PrOs4P12 is metallic, so its forbidden gap is 0 eV.

Li3GaP2 is a semiconductor with a forbidden gap of around 2.18 eV.

Iron diphosphide has a 0.37 eV forbidden gap.

InAs0.76P0.24 is a semiconductor whose forbidden gap is approximately 0.61 eV.

What is the forbidden gap of Cd4P2Cl3? It is 2.21 eV.

Cd2P3I has a forbidden gap of about 1.74 eV.